ZrSiO4 (I41/amd): Mean (Zr,Hf)-O bond length of the eightfold site with 99.4% of the Zr replaced by Hf; shorter than the 2.1954 A of the zircon end member in the same study | measured | value 2.1875 A
InN (P63mc, film): Mean Ga-Ga second-neighbour distance with 39.9% of the In in InN replaced by Ga (uncertainty 0.03 A; In-In is 3.52 A in pure InN) | measured | value 3.3 A
LuMn6Sn6 (P6/mmm, powder): lattice constant a of the crystal, which is antiferromagnetic below 395 K | measured | value 5.5076 A
LaNbO4 (C2/c): Shorter of the two cell edges normal to the unique axis, in the body-centred I2/a cell, at 3.26 GPa hydrostatic pressure, down from 5.2030 A at room pressure | measured | value 5.1456 A
InN (P63mc, film): Mean In-In second-neighbour distance with 22.2% of the In in InN replaced by Ga (uncertainty 0.02 A; 3.52 A in pure InN) | measured | value 3.45 A
TiZnO3 (R-3, powder): Longer of the two (Zn,Mg)-O bond lengths, averaged over Zn and Mg on the shared site, in ilmenite ZnTiO3 with 90% of the Zn replaced by Mg (absolute length; it shortens as Mg is added, from 2.258 A at 20% Mg) | measured | value 2.189 A
NbN (P63mc): Lattice constant c of NbN in the hexagonal anti-NiAs phase (delta-prime NbN, P63/mmc, two formula units per cell); the value of that phase itself, not a difference from wurtzite | measured | value 5.538 A